The band gap of CuNb3O8 is 1.3 eV. Consider Ba0.5Sr0.5Nb2O6, which has a band gap of around 3.4 eV. Nb3In is metallic, so its band gap is 0 eV. What is the band gap of Zr0.75Nb0.25B2? It has none, as it is a metal. NiNb3S6 is a metal ($E_g$ = 0 eV). Cesium sodium iron chloride (Cs2NaFeCl6) exhibits a band gap of around 2.07 eV. Sodium metatantalate possesses a band gap of about 4.0 eV. The band gap of NaIn5S8 is 2.4 eV. Another example is NaCu2O2, with a band gap of approximately 2.25 eV. NaSn0.5Fe0.5S2 is known to have a band gap of 1.5 eV.